| Compound | $E_g$ (eV) |
|---|---|
| LaRhSi2 | 0 |
| Ag6HgSiSe6 | 1.0 |
| Ca2MgSi2O7 | 7.0 |
| CaSi2 | 0 |
| CeNi9Si4 | 0 |
| LaIrSi | 0 |